| formula | value [at.% Ge], experimental |
|---|---|
| Al3Ni2 (P-3m1, polycrystal): Approximate solid solubility of Ge in Al3Ni2 at 400 °C, as a share of all atoms; the Ge appears to replace Al, not Ni, since the Ni content stays near 40 at.% | 13.6 |